[measured] ZrSiO4 (I41/amd, powder): Approximate solubility limit of vanadium in gel-derived zircon, dissolved as V4+ replacing Si4+ on the tetrahedral site (0.5 wt% as V2O5): value = 0.01 mol V per mol ZrSiO4